Values from experiment

## Ba(CuAs)2 (I4/mmm): Cu-rich edge of the BaCu2As2-BaNi2As2 miscibility gap, as the Cu fraction x in Ba(Ni1-xCux)2As2: Ni replaces only about 6% of the Cu in BaCu2As2, and growths aimed between x = 0.485 and 0.939 phase-separated (crystals cooled from 1000-1150 C). This is a solubility limit, not a measured mixing enthalpy
Experimental results
value: 0.939 Cu fraction x in Ba(Ni1-xCux)2As2